Nb3B4 has a band gap of 0 eV. It is a metal. What is the band gap of uranium tetraboride? It has none, as it is a metal.